Values from experiment

CdTe (F-43m) by measurement -> gap (negative if inverted) 1.6 eV